By experiment, one obtains for Sr5Ta4O15 (P-3m1, powder, optical absorption) a band gap of 4.5 eV.

By experiment, one obtains for Pr2TeO6 (P212121, powder, diffuse reflectance) a band gap of 3.7 eV.

By experiment, one obtains for Nb0.78Ta0.22CuO3 (C2/m, UV-Vis diffuse reflectance) a band gap of 2.0 eV.

By experiment, one obtains for Hg3Te2Cl2 (I213) a band gap of 2.6 eV.

By experiment, one obtains for Sb2Se2.58S0.42 (Pnma, nanostructure, room-temperature UV-vis-NIR absorption) a band gap of 1.2 eV.

Measurements on CsPb0.7Sn0.3I3 (Pnma, film, optical absorption) yield a band gap of 1.4 eV.

Measurements on AgGaS2 (I-42d, photoluminescence excitation, 77 K) yield a band gap of 2.7 eV.

Measurements on MgO (Fm-3m, reflectance) yield a band gap of 7.8 eV.

Measurements on KBiP2S6 (P21, powder, UV-vis diffuse reflectance, 295 K) yield a band gap of 2.3 eV.

Measurements on PbI2 (R-3m, film, 1 layer, scanning tunnelling spectroscopy) yield a band gap of 3.0 eV.

Measurements on Ca2Sb2O7 (Imma, powder, orthorhombic, UV-vis diffuse reflectance) yield a band gap of 4.5 eV.

By experiment, one obtains for Sr3SiO (Pnma, powder, diffuse reflectance) a band gap of 0.8 eV.

By experiment, one obtains for ZnTe (F-43m, film, zincblende, optical transmittance) a band gap of 2.2 eV.

Measurements on CuInSe2 (I-42d, film) yield a band gap of 1.0 eV.

Measurements on SrTi0.93Zr0.07O3 (Pm-3m, UV-visible absorption onset) yield a band gap of 3.2 eV.

Measurements on Ge0.46Sn0.54S (Pnma, nanostructure, diffuse reflectance) yield a band gap of 1.3 eV.

By experiment, one obtains for Ba3V2O8 (R-3m, powder, UV-vis diffuse reflectance) a band gap of 3.6 eV.

By experiment, one obtains for CuCSN (R3m, 3-layer polytype, film, optical absorption edge) a band gap of 3.8 eV.

By experiment, one obtains for CuIn0.1Ga0.9S1.8Se0.2 (I-42d, optical absorption, 295 K) a band gap of 2.2 eV.

Measurements on HfO2 (P21/c, monoclinic, optical measurement quoted from earlier work) yield a band gap of 5.5 eV.

Measurements on Li0.953Zn0.047NbO3 (R3c, optical absorption edge, 298 K) yield a band gap of 3.8 eV.

Measurements on Al0.857In0.143N (P63mc, film, spectroscopic ellipsometry, in the basal plane, 300 K) yield a band gap of 4.6 eV.

By experiment, one obtains for GaN (F-43m, film, spectroscopic ellipsometry) a band gap of 3.2 eV.

By experiment, one obtains for CuGa0.3Al0.7O2 (Pna21, diffuse reflectance absorption edge) a band gap of 2.1 eV.